Lead monosulfide's band gap is approximately 0.41 eV.

The conduction band of RbPb2Cl5 lies about 4.83 eV above its valence band.

What is the band gap of lead tetrafluorostannate? It is around 3.5 eV.

For PbSe0.5Te0.5, $E_g$ = 0.3 eV.